Experimental results

TaCo2 (Fd-3m, polycrystal, 1573 K): Approximate solubility limit of Re in cubic C15 TaCo2 at 1300 °C, in at.% of all atoms; more Re turns it into the hexagonal C36 Laves phase. The boundary was drawn between single-phase alloys with about 29 at.% Ta (C15 at 2.7 and C36 at 4.6 at.% Re); the site Re takes was not determined by measurement -> value 3.6 at.% Re